Experimental results

compound & method & value [N/m] \\
\hline
PdSe2 (Pbca, 295 K): Interlayer compression force constant (layer spacing times C33) of PdSe2 after its change to the cubic pyrite phase at 6 GPa, up from about 10 N/m in the orthorhombic Pbca phase at ambient pressure; approximate, and includes the stiffening due to the pressure itself & experiment & 35 \\